La₄Ge₃S₆O₆ is characterized by a band gap of 3.67 eV.

E_g(Li₃VO₄) = 3.87 eV.

Ni(HO)₂ is a wide-gap material with a band gap of around 3.5 eV.

Going from Li₃CuO₃ to La₂Sn₂O₇, the band gap rises from 0.88 eV to 4.5 eV.

NpBe₁₃ has a band gap of 0 eV. It is a metal.

What is the band gap of NpSn₃? It has none, as it is a metal.

NpAl₂ is a metal, with no band gap.

Ni₃Sn has no band gap: it is a metal.

TiNi₂Sn is metallic, so its band gap is 0 eV.